## Ga2Te3 (F-43m, optical absorption edge)
Measured results
band gap: 1.08 eV